Nb3Pt is a metal (Eg = 0 eV). What is the bandgap of YbNbO4? It is around 4.9 eV.